Measured properties

## Ga0.87Ti4S8 (F-43m)
Measured results
unit cell: a = 9.908 Å

## AgZnF3 (Pm-3m, powder)
Measured results
unit cell: a = 3.972 Å

## PrCo2P2 (I4/mmm, powder, 300 K)
Measured results
unit cell: c = 9.766 Å

## C16H16Cl4N2O6U (P-1, 298 K)
Measured results
unit cell: 12.55 Å³ per atom

## C2H8N2 (P21/c, 274 K)
Measured results
unit cell: a = 5.102 Å, b = 7.197 Å, c = 5.535 Å

## Er2CoSi2 (C2/m)
Measured results
unit cell: 18.35 Å³ per atom

## CePd2Sn2 (P4/nmm, polycrystal)
Measured results
unit cell: c = 10.483 Å

## CaUO4 (R-3m)
Measured results
unit cell: a = 3.878 Å, c = 17.564 Å

## CsFeTiO4 (Pbcm)
Measured results
unit cell: a = 9.994 Å, b = 5.808 Å, c = 18.305 Å

## Mo0.458W0.542Te2 (Pmn21, 300 K)
Measured results
unit cell: c = 13.955 Å

## C5H4O3 (P21/c, 293 K)
Measured results
unit cell: a = 5.189 Å, b = 5.886 Å, c = 16.223 Å

## Cs3AlP2 (P21/c)
Measured results
unit cell: 37.80 Å³ per atom

## HgBr (I4/mmm)
Measured results
unit cell: a = 4.65 Å, c = 11.1 Å

## CeSiO4 (I41/amd, powder, 295 K)
Measured results
unit cell: a = 6.944 Å, c = 6.199 Å

## Cs2Sn0.93In0.07I5.93 (Fm-3m)
Measured results
unit cell: a = 11.628 Å

## Nb0.814Rh0.186 (Im-3m)
Measured results
unit cell: a = 3.245 Å

## Al3Pb5F19 (P-1, 320 K)
Measured results
unit cell: 13.64 Å³ per atom

## Nb1.08Co1.92 (P63/mmc)
Measured results
unit cell: a = 4.833 Å, c = 7.847 Å

## BiPd (P63/mmc)
Measured results
unit cell: a = 4.23 Å, c = 5.69 Å, 22.04 Å³ per atom

## ZnTeC3H10N2 (Pbcm)
Measured results
unit cell: a = 9.997 Å, b = 6.997 Å, c = 10.332 Å

## BaCo2P2O8 (P21/c, 293 K)
Measured results
unit cell: 14.32 Å³ per atom

## Ca4GeN4 (P21/c)
Measured results
unit cell: a = 9.282 Å, b = 6.043 Å, c = 11.161 Å

## HoH1.05O0.95 (Fm-3m)
Measured results
unit cell: a = 5.31 Å

## ScMnO3 (P21/c, 293 K)
Measured results
unit cell: b = 5.355 Å